Table 4. Band-gap energy of some solids
Material	$E_g$ (eV)
EuCu2SnSe4	1.55
LuPd2Sn	0
CoSn	0
Cs2SnCl5.11Br0.89	4.42